Reported measurements

## UO2 (Fm-3m): Ratio of the (100) surface energy to the (111) surface energy in bulk UO2 (the thick limit), ±0.05, from the facet areas of 200-500 nm voids in single crystals (Castell, 2003); above 1 means that (111) is the cheaper face
Lab-measured results
value: 1.42 ratio